For BiOBr0.375I0.625, E_g = 1.76 eV. What is the gap of SrIBr? It is approximately 5.7 eV.